The band gap is 8.3 eV for CsCl, 3.87 eV for Cs2SnCl5.6Br0.4, 3.5 eV for HfNCl, 2.8 eV for Bi3O4Cl, 2.54 eV for Hg7InS6Cl5, 3.66 eV for Sr2ZnO2Cl2, 4.83 eV for RbPb2Cl5, 8.5 eV for KCl, 4.37 eV for Cs4PbCl6 and 2.7 eV for NbCl5.